Values from experiment

## NiAsS (P213): Solubility limit of S in place of As in synthetic gersdorffite at 700 °C, given as the greatest S content per formula unit (1 in stoichiometric NiAsS): the S-rich end of the homogeneity range is NiAs0.77S1.23, so S replaces up to 23% of the As. This is a phase-equilibrium limit, not a defect energy
Measured results
value: 1.23 S atoms per formula unit